Gap
- Cu₃DyS₃: 1.6 eV
- Cu₃LuS₃: 1.5 eV
- MgCu₂O₃: 1.0 eV
- Cu₂BaSiSe₄: 2.62 eV